Forbidden gap
- neodymium hafnium oxide (Nd2Hf2O7): 5.0 eV
- hafnia: 5.8 eV